LaNiSn has no band gap: it is a metal.

CeRhSn₂ is a metallic conductor, and has no band gap.